LaMgNi₄ is a metal, with no bandgap. La₂Rh₃Si₅ is a metallic conductor, and has no bandgap.